Reported measurements

PrSc0.95Sb (I4/mmm, 300 K) | lab-measured | unit cell a = 4.44 Å, c = 16.42 Å
Sr2.63Y0.37Ge0.63Sb2.37Se8 (Pnma, orthorhombic Sr3GeSb2Se8 type, Pnma setting, 293 K) | lab-measured | unit cell a = 12.59 Å, b = 4.33 Å, c = 28.86 Å
NiF2 (P42/mnm) | lab-measured | unit cell c = 3.08 Å
C10H10Br2N2 (P-1, 293 K) | lab-measured | unit cell a = 4.9 Å, b = 7.65 Å, c = 7.97 Å
KCdGeAs2 (P-1, 173 K) | lab-measured | unit cell 26.1 Å³ per atom
H14C4S3N4O4 (Pbcn, 295 K) | lab-measured | unit cell a = 11.32 Å, b = 8.39 Å, c = 12.6 Å, 10.3 Å³ per atom
ReBiO4 (Cmcm) | lab-measured | unit cell a = 3.84 Å, b = 14.91 Å, c = 5.53 Å, 13.2 Å³ per atom
Nd3FeGaS7 (P63, powder) | lab-measured | unit cell c = 6.07 Å
CuH3C3N2 (P21/c, 120 K) | lab-measured | unit cell 13.3 Å³ per atom
Cs2CoBr4 (Pnma, orthorhombic, Cs2CuCl4 type, Pnma setting, 300 K) | lab-measured | unit cell a = 10.19 Å, b = 7.73 Å, c = 13.51 Å
Al3Pb5F19 (I4cm, 160 K) | lab-measured | unit cell a = 14.07 Å, c = 7.3 Å, 13.4 Å³ per atom
YAgSn2 (Pm-3m) | lab-measured | unit cell a = 4.56 Å
C5H10N3Cl (P21/c, 150 K) | lab-measured | unit cell 9.6 Å³ per atom
C12H14Cl4N2Pt (P-1, 173 K) | lab-measured | unit cell 11.1 Å³ per atom
Ti0.97Si0.03N (Fm-3m, film) | lab-measured | unit cell a = 4.24 Å
Sb2S3 (Pnma) | lab-measured | unit cell a = 11.3 Å, b = 3.84 Å, c = 11.22 Å, 24.3 Å³ per atom